The band gap of CoLu₃ is 0 eV, as it is metallic.

Lu₂EuSe₄ exhibits a band gap of approximately 1.7 eV.